The energy gap is 0 eV for PbS3Ta, 4.28 eV for magnesium ditantalate (MgTa2O6), 0 eV for tantalum trialuminide, 1.62 eV for RbTb2CuSe4, 2.67 eV for CsCdTbSe3, 3.8 eV for terbium(III) oxide, 0 eV for terbium, 2.88 eV for SrTb2S4, 1.38 eV for Tb4O4Se3 and 2.62 eV for TbV2BiO8.